| Material | E_g (eV) |
|---|---|
| magnesium heptaboride (MgB7) | 1.9 |
| Mg2Ge0.4Si0.6 | 0.75 |